Measured properties

composition & method & highest zone-centre phonon [cm⁻¹] \\
\hline
Co3(SnS)2 (R-3m) & experiment & 385.1 \\
NiMoO4 (C2/m, 295 K) & experiment & 961.7 \\